With a bandgap of 1.94 eV, SrNdCuS3 is a semiconductor. NdAl4Ge2Au has a bandgap of 0 eV. It is a metal. For NdPt3Si, the bandgap is zero. The conduction band of Li2Nd2Ti3O10 lies 3.65 eV above its valence band. Nd4Se3O4 has a bandgap of 1.87 eV. What is the bandgap of GaNb4Se8? It is 0.12 eV.